compound	elastic constant C13 (experimental) [GPa]
BaTiO3 (P4mm)	152
Ca0.96Na0.02Mg0.93Fe0.03Cr0.02Si2O6 (C2/c, 298 K)	70.2
NiF2 (P42/mnm, 300 K)	90.9
AlPO4 (P3221)	9.6
Nd (P63/mmc)	16.2
KNO3 (Pnma, by ultrasonic pulse echo, on a single crystal)	11.1
La1.86Sr0.14CuO4 (I4/mmm, tetragonal)	99.2
AlN (P63mc, film, wurtzite)	120